InPS4 is a wide-gap material with a band gap of 3.44 eV.

Ga0.75In0.25Sb exhibits a band gap of 0.5 eV.

$E_g$(InSe) = 1.25 eV.

$E_g$(InGaS3) = 2.73 eV.

Ba3In2O6 is a semiconductor. Its band gap is around 2.8 eV.

Another example is AgIn5Te8 (alloy), with a band gap of 0.99 eV.